For SnSe0.87S0.1I0.03, Eg = 0.93 eV.

SnTe is known to have a bandgap of about 0.18 eV.

CoSn is metallic, so its bandgap is 0 eV.

Cs2SnCl4.25Br1.75 (Eg = 3.77 eV) is a wide-gap material.

Going from K2Sn2S5 to BaZr0.5Sn0.5O3, the bandgap rises from 2.36 eV to 4.2 eV.

The conduction band of NaSnAs lies 0.65 eV above its valence band.

Another example is TiSnO3, with a bandgap of 1.82 eV.

K2Sn2S8 is a semiconductor with a bandgap of 2.16 eV.

The valence and conduction bands of NaSnP are separated by 0.95 eV.